Bi(SbTe2)3 is characterized by a band gap of 0.17 eV. GdV2BiO8 is a semiconductor with a band gap of approximately 2.6 eV.